| Compound | Band gap (eV) |
|---|---|
| BaPd2As2 | 0 |
| RhAs2 | 1.15 |
| FeAsS | 0.78 |
| AsI3 | 2.08 |
| InAs0.81P0.19 | 0.56 |
| Hg3AsSe4Br | 2.1 |
| In0.93Ga0.07As | 0.48 |
| Ba2As2Se5 | 1.45 |
| As2O3 | 4.0 |
| Cu3AsS4 | 1.24 |